| Crystal | E_g (eV) |
|---|---|
| barium tantalum oxynitride | 1.8 |
| C₂₄H₆₆N₆O₃Bi₃I₁₇ | 1.59 |
| yttrium(III) nitride | 1.5 |
| LaN₅Si₃ | 4.5 |
| Zn0.51Ga0.49N0.49O0.51 | 2.65 |
| LiGe₂N₃ | 4.16 |